Reported measurements

formula & method & Sommerfeld coefficient [mJ/(mol K²)] \\
\hline
YNi4B (P6/mmm, at a low temperature, from the heat capacity) & experiment & 14.1 \\
ScPdGe (P-62m, from 1 to 5 K, from the heat capacity, on a polycrystal) & experiment & 6.4 \\
SrRh2 (Fd-3m, by heat capacity, on a polycrystal) & experiment & 27.3 \\